MgSiO3 is known to have a bandgap of around 8.8 eV.

Consider Li2WO4, which has a bandgap of around 4.1 eV.

E_g(KV3O8) = 1.91 eV.

The conduction band of HfO2 lies 5.8 eV above its valence band.

How wide is the bandgap in Nd2O3? It's 4.6 eV.

The conduction band of NaBiMoWO8 lies 3.24 eV above its valence band.